The accepted value for the bandgap of CoP₂ is 0.34 eV. CoSc has no bandgap: it is a metal.